Laboratory data

formula, source, hyperfine field [T]
"HfFe6Ge6 (P6/mmm, at a low temperature, by Mössbauer spectroscopy, for Fe)", experimental, 19.8
"Sr2F2Fe2OS2 (I4/mmm, at a low temperature, by Mössbauer spectroscopy, for Fe)", experimental, 20.65
"Eu (Im-3m, at 4.2 K, by Mössbauer spectroscopy, on a rolled foil, for Eu)", experimental, 26.4
"NdFeAsO (P4/nmm, an average, above the ordering of the Nd moments, at 25 K, by Mössbauer spectroscopy, on a polycrystal, for Fe)", experimental, 5.3
"CuV2O6 (P-1, roughly, extrapolated to 0 K, by nuclear magnetic resonance, on a powder, for V)", experimental, 0.31
"EuRhGe3 (I4mm, at 4.2 K, by Mössbauer spectroscopy, for Eu)", experimental, 29.8
"Gd2Sn2O7 (Fd-3m, at about 0.03 K, by Mössbauer spectroscopy, for Gd)", experimental, 30
"Sr2IrO4 (I41/acd, at 15 K, by nuclear forward scattering, on single crystals, for Ir)", experimental, 24.2